What is the gap of Nb3Rh? It has none, as it is a metal. The gap of Rh3Bi14 is 0 eV, as it is metallic. CeRhSi2 has a gap of 0 eV. It is a metal. LaRh5 is metallic, so its gap is 0 eV. Rh2Sr is a metal (E_g = 0 eV). For NaRhO2, E_g = 1.8 eV.